formula, source, value [K]
"Sc(MnSn)6 (P6/mmm): Néel temperature of ScMn6Sn6, below which it orders antiferromagnetically as a double spiral along c, with the Mn spins parallel within each kagome plane", experimental, 390
"MnCoGe (P63/mmc, powder): Temperature at which orthorhombic Pnma transforms to hexagonal P63/mmc on heating, with 60% of Co replaced by Ni; rising again from the minimum of 290 K at 50-58% Ni", experimental, 312
"CsCoCl3 (P63/mmc): Néel temperature, below which the Ising-like Co spins order antiferromagnetically, lying along c and alternating in sign from one Co plane to the next", experimental, 20.82
"Al2CuO4 (Fd-3m, nanostructure): Approximate spin-glass freezing temperature (peak in zero-field-cooled magnetization at 100 Oe) of CuAl2O4 with 50% of the Cu replaced by Fe (Fe0.5Cu0.5Al2O4)", experimental, 15
"Cu3AsSe4 (I-42m): Temperature above which the tetragonal (I-42m), cation-ordered form of Cu3AsSe4 turns into its cubic high-temperature form (taken as the disordering of Cu and As on their shared sites; the source calls it only a polymorphic transition)", experimental, 715
"K3Ta3(BO6)2 (P-62m): Structural ordering temperature with all of the Ta replaced by Nb (x = 1, K3Nb3B2O12): the hexagonal P-62m structure is stable only above this temperature, and on cooling it distorts in a nearly second-order transition to a phase reported as ferroelectric, the first of six transitions (orthorhombic at room temperature)", experimental, 783
"Zr(MnSn)6 (P6/mmm, powder): Néel temperature (collinear antiferromagnetic order) of ZrMn6Sn5.5In0.5, with In in place of 8.3% of the Sn; 580 K without In", experimental, 546
"Nb3CrS6 (P6322): Ferromagnetic ordering temperature of CrxNb3S6 with 6.7% of the Cr missing (x = 0.933). The Cr vacancies lower it from the 133 K of nearly stoichiometric crystals (x = 0.98-0.99), and the signature of chiral helimagnetic order is lost", experimental, 102
"TiAlCo2 (Fm-3m, polycrystal): Ferromagnetic Curie temperature of Co2TiAl with 50% of the Al replaced by Si (Co2TiAl0.5Si0.5); the temperature itself, not a shift, and the upper of two close transitions seen in 100 Oe (the other is at 270 K)", experimental, 278
"CuGeO3 (Pmma): Spin-Peierls ordering temperature (dimerization of the Cu chains) of CuGeO3 with 1.7% of the Cu replaced by Mg, against 13.3 K undoped", experimental, 10.7
"HfC (Fm-3m): Critical (consolute) temperature of the miscibility gap in rock-salt Hf1-xTixC, reached at a TiC mole fraction x = 0.55. Below it, the solid solution unmixes into Hf-rich and Ti-rich cubic carbides; above it, Ti replaces Hf in any proportion", experimental, 2133
"ScFeGe (P-62m): Néel temperature below which paramagnetic ScFeGe takes helical magnetic order, with wavevector (0 0 0.193) and moments in the ab plane", experimental, 40
"Na2Cu2TeO6 (C2/m, powder): Spin-glass freezing temperature that appears when Na vacancies (holes) are introduced into the otherwise spin-gapped, unordered Na2Cu2TeO6; Na extracted with 2.0 M Br2, between the treatments found to leave 7% (1.5 M) and 20% (2.5 M) of Na sites vacant", experimental, 14
"Mn2Sb (P4/nmm, polycrystal): Temperature of the first-order transition from ferrimagnetic (above) to antiferromagnetic (below) order in zero field, in Mn2Sb with 8% of the Sb replaced by Sn", experimental, 150
"MnSnPt (F-43m): Ferromagnetic Curie temperature of MnPt0.5Ir0.5Sn, with half of the Pt replaced by Ir (down from 326 K in undoped MnPtSn)", experimental, 226
"Ca (Fm-3m): Measured temperature of the fcc to bcc transition of calcium at ambient pressure (fcc stable below, bcc above)", experimental, 716
"AlNi (Pm-3m, polycrystal): Néel temperature (conical antiferromagnetic order) of B2 NiAl with half of the Al replaced by Mn (Ni2MnAl)", experimental, 313
RbCdF3 (Pm-3m): Structural transition temperature of RbCdF3 with 50% of the Rb replaced by K: the second highest of five successive transitions, experimental, 258
"SrTiO3 (Pm-3m): Antiferrodistortive (octahedral tilt) ordering temperature, cubic Pm-3m to tetragonal I4/mcm on cooling, with 0.9% of the Sr replaced by Ca; up from about 105 K in pure SrTiO3", experimental, 139
MnSi (P213): Helimagnetic ordering temperature under a hydrostatic pressure of 1.39 GPa (about 30 K at ambient pressure), experimental, 5.32
"Co2B (I4/mcm, polycrystal): Ferromagnetic-to-paramagnetic transition temperature with Mn replacing 35% of the Co (Co1.3Mn0.7B), down from 420 K in undoped Co2B", experimental, 295
"InFeO3 (P63/mmc, powder): Temperature (approximate) of the magnetic transition in pure InFeO3 particles, seen on field-cooled and zero-field-cooled magnetization curves as a ferromagnetic-like anomaly that the authors call first order; the spin arrangement itself is not reported", experimental, 170
"BaVSe3 (P63/mmc, powder): Curie temperature at ambient pressure, below which the V moments order ferromagnetically (parallel along the c-axis chains, possibly canted). The hexagonal crystal is orthorhombically distorted at this temperature", experimental, 40.82
"MnGaCo2 (Fm-3m, film, 60 nm): Ferromagnetic Curie temperature (uncertainty 5 K) of a 60 nm Co2MnGa(001) film on MgO, against 694 K quoted for the bulk", experimental, 700